Measured properties

[experimental] InSb (F-43m, 4.2 K): Energy of the resonant (localised) donor level of sulfur in InSb above the conduction-band minimum at atmospheric pressure (positive = inside the conduction band), from electron transfer into the level under pressure in a crystal with n about 5e18 cm-3: value = 0.55 eV
[experimental] Li2SiO3 (Cmc21): Apparent activation energy for Li+ jumps in the extrinsic region of Li2SiO3, from 7Li NMR relaxation. It is a barrier to motion (positive), not a formation energy. Extrinsic Li hopping is usually put down to Li vacancies, but the source's abstract does not name the defect or its amount: value = 0.81 eV
[experimental] MgZnO2 (P63mc): Height above the valence band maximum of the deeper acceptor-like level (E2, 3.9 eV below the conduction band) in wurtzite Mg0.52Zn0.48O. The authors only tentatively assign it to a cation vacancy, which they call a Zn vacancy; Mg and Zn vacancies were not told apart in this random alloy: value = 0.6 eV
[experimental] BaTiO3 (R3m, 420 K): Band gap of BaTiO3 in its cubic Pm-3m (paraelectric) phase at 420 K, from the optical absorption edge. This is the gap itself, not a shift from the R3m phase: value = 3.2 eV